{"formula": "C4H4N6O5 (P21/c, 295 K)", "source": "experimental", "bulk modulus [GPa]": 11.19}
{"formula": "Na3ScF6 (P21/c)", "source": "experimental", "bulk modulus [GPa]": 46}
{"formula": "Sr(NO3)2 (Pa-3, at 293 K)", "source": "experimental", "bulk modulus [GPa]": 33.7}
{"formula": "FeF3 (R-3c, powder)", "source": "experimental", "bulk modulus [GPa]": 12}
{"formula": "YbVO4 (I41/a, powder)", "source": "experimental", "bulk modulus [GPa]": 159}
{"formula": "Co4Nb2O9 (P-3c1)", "source": "experimental", "bulk modulus [GPa]": 158.2}
{"formula": "SmBi (Fm-3m, powder)", "source": "experimental", "bulk modulus [GPa]": 68}
{"formula": "Fe1.6Mg0.4SiO4 (Fd-3m)", "source": "experimental", "bulk modulus [GPa]": 205}
{"formula": "GaCuS2 (I-42d)", "source": "experimental", "bulk modulus [GPa]": 97}
{"formula": "LaAlO3 (R-3c)", "source": "experimental", "bulk modulus [GPa]": 190}
{"formula": "SrH2 (P63/mmc, extrapolated to zero pressure from above about 7 GPa, at room temperature, by x-ray diffraction under compression, on a powder)", "source": "experimental", "bulk modulus [GPa]": 42.4}
{"formula": "InSe (C2/m)", "source": "experimental", "bulk modulus [GPa]": 44}